Band gap
- vanadyl molybdate: 1.6 eV
- ZrMo2: 0 eV